| Crystal | Forbidden gap (eV) |
|---|---|
| PbS0.5Se0.5 | 0.33 |
| SrCdGeS4 | 2.6 |
| gallium monosulfide | 2.5 |
| Ba3GeTeS4 | 2.5 |
| CsCdAuS2 | 3.06 |
| cadmium chromium sulfide (CdCr2S4) | 1.6 |
| Ba2As1.25Sb0.75S5 | 1.82 |
| Mn0.5Cd0.5S | 2.24 |
| dilanthanum trisulfide (La2S3) | 2.8 |
| CsCuS6 | 2.2 |